Table 9. Forbidden gap of some solids
Material	$E_g$ (eV)
Ag2ZnSiS4	3.28
AgInSnSe4	0.94
Ag3SI (β)	1.11
silver tungsten oxide (Ag2WO4)	3.21
CsAgTeS3	2.4
AgBi2	0